The forbidden gap is 0.86 eV for barium manganese arsenide (BaMn₂As₂) and 5.56 eV for BaZnBO₃F.